InTlSnS4 is a semiconductor with a band gap of around 1.8 eV. Take the band gap of Tl2Sn(AsSe3)2 to be about 1.08 eV. For Tl2GeSe3, $E_g$ = 1.7 eV. Tl2Sn(AsS3)2 is known to have a band gap of 1.68 eV. The conduction band of thallium selenoiodide lies 1.86 eV above its valence band. The band gap in Tl2Hg3Te4 amounts to approximately 0.9 eV.